{"formula": "ZrTe3 (P21/m): Approximate contraction of the lattice constant b (the chain axis) when all the Zr in ZrTe3 is replaced by Hf (isostructural HfTe3 against ZrTe3); positive means shorter", "source": "measured", "value [%]": 0.63}
{"formula": "LuPO4 (I41/amd): Approximate reduction in unit-cell volume when zircon-type LuPO4 transforms to the scheelite type at 19 GPa (positive means the volume shrinks)", "source": "measured", "value [%]": 10}
{"formula": "YB6 (Pm-3m, 295 K): Decrease of the unit-cell volume under hydrostatic pressure of 320 kbar at room temperature, as a percentage of the ambient-pressure volume (positive means the cell shrinks)", "source": "measured", "value [%]": 14}
{"formula": "Ni (Fm-3m, (110) face): Contraction of the spacing between the first and second atomic layers of Ni(110), as a percentage of the bulk spacing (positive means contracted; uncertainty 0.8)", "source": "measured", "value [%]": 8.4}
{"formula": "FeSe (Cmme, powder, 16 K): Contraction of the basal-plane lattice constants on compression to 7.5 GPa at 16 K (positive means shorter)", "source": "measured", "value [%]": 3.3}
{"formula": "Al (Fm-3m): Relative change in atomic volume at the pressure-induced fcc to hcp transition of Al near 200 GPa (negative: hcp is denser)", "source": "measured", "value [%]": -1}
{"formula": "Li (Im-3m, 296 K): Density increase of Li on going from bcc to fcc at the transition (6.9 GPa, 296 K); positive means fcc is denser", "source": "measured", "value [%]": 0.25}
{"formula": "Zr (P6/mmm, 300 K): Volume decrease of Zr on going from P6/mmm (omega) to bcc (beta) at the pressure-induced transition at 300 K (about 35 GPa); positive means that bcc is denser than omega", "source": "measured", "value [%]": 1.6}
{"formula": "TiB2 (P6/mmm, film): Decrease in the measured unit cell volume of stoichiometric (Ti,Al)B2 coatings when Al replacing Ti rises from 4 to 28 at.% of all atoms (Ti0.29Al0.04B0.67 to Ti0.05Al0.28B0.67, about 12% to 85% of metal sites); a positive number means the cell shrinks", "source": "measured", "value [%]": 0.8}
{"formula": "MgO (Fm-3m, (100) face): Rumpling of the clean MgO (001) surface: height difference between top-layer O and Mg as a percentage of the bulk interlayer spacing (positive is O outward), uncertainty 0.5", "source": "measured", "value [%]": 1.07}
{"formula": "NaHO (Cmcm, powder): Abrupt volume decrease (about 7%; positive means contraction) when layered NaOH, Cmcm at ambient pressure, transforms to its denser high-pressure phase at 10 kbar and room temperature. The source does not name the product; the pressure matches that of phase V (Pbcm)", "source": "measured", "value [%]": 7}
{"formula": "Pd (Fm-3m, surface, (100) face, fcc, 150 K): change of second interlayer spacing d23 relative to bulk spacing, 1 ML H in fourfold hollow sites, p(1x1)", "source": "measured", "value [%]": 0}
{"formula": "GdN (Fm-3m, film, 6 K): Approximate relative increase of the splitting between the minority- and majority-spin direct optical gaps of ferromagnetic AlN-capped GdN when the film is thinned from 350 nm (0.290 eV) to 6 nm (0.460 eV); positive means larger in the thinner film", "source": "measured", "value [%]": 60}
{"formula": "BeS (F-43m, powder, 295 K): Volume decrease at the pressure-induced transition from zinc blende to the NiAs structure (onset 59 GPa on loading, room temperature, no pressure medium); positive means the NiAs phase is smaller", "source": "measured", "value [%]": 11}
{"formula": "Ru (P63/mmc, surface, (001) face, hcp, 456 K): delta d2, change of second interlayer spacing relative to room-temperature bulk 2.141 A", "source": "measured", "value [%]": 0}
{"formula": "V3S4 (C2/m, powder): Site preference of Fe in V3S4 with one third of the V replaced by Fe (FeV2S4): share of the cations in the half-vacant (ordered defect) layer that are Fe, where a random distribution would give 33%", "source": "measured", "value [%]": 76}
{"formula": "WSeS (R3m, nanostructure, 1 layer, 295 K): Approximate total in-plane tensile strain (both in-plane components summed) at the centre of WS1.14Se0.86 alloy monolayer domes, at which emission has switched from the direct K-K exciton to the indirect K-Gamma exciton; an upper bound on the crossover, as the direct exciton still dominates at about 2% total strain at the dome edge", "source": "measured", "value [%]": 4}
{"formula": "GaN (P63mc): Share of implanted Na atoms (55 ppm at the peak) that occupy substitutional Ga sites in GaN after a 10 min anneal at 800 °C (17% remain on octahedral interstitial sites)", "source": "measured", "value [%]": 54}
{"formula": "La2O3 (Ia-3, film): Lattice mismatch to GaAs (negative means the oxide's lattice is smaller) of epitaxial cubic La2O3 with about half of its La replaced by Lu; unsubstituted La2O3 grown the same way is at +0.9%, so Lu shrinks the lattice", "source": "measured", "value [%]": -3.8}
{"formula": "MnSb (P63/mmc, powder): Lower bound (reported as over 0.5%) on the spontaneous volume change of MnSb on cooling into the ferromagnetic state, relative to the linear high-temperature paramagnetic trend; positive means the ordered state is larger", "source": "measured", "value [%]": 0.5}
{"formula": "PbO2 (P42/mnm): Volume decrease (positive means denser) at 7 GPa when PbO2 goes from its CaCl2-type distorted rutile form to the cubic modified-fluorite phase (Pa-3, fcc lead with 6+2 oxygen coordination, not ideal Fm-3m fluorite)", "source": "measured", "value [%]": 6.9}
{"formula": "Bi2Se3 (R-3m): Expansion (positive) of the outermost Se-Bi interlayer spacing at the (0001) surface, relative to the bulk spacing of 1.578 A, after doping the surface with well under half a monolayer of carbon (thought to be interstitial); uncertainty 3 percentage points. The undoped surface shows +1.8 to +2.7%, and deeper spacings are unchanged", "source": "measured", "value [%]": 11}
{"formula": "Zn3P2 (P42/nmc, film): Out-of-plane strain along c (positive = expansion) of a (001) Zn3P2 film under biaxial, not uniaxial, in-plane compression from coherent growth on GaAs(001), lattice mismatch 1.3%", "source": "measured", "value [%]": 0.91}
{"formula": "NaFeAs (P4/nmm, powder, 298 K): Approximate contraction of the c lattice constant when 20% of the Fe in NaFeAs is replaced by Co, relative to undoped NaFeAs (positive means c shrinks)", "source": "measured", "value [%]": 0.8}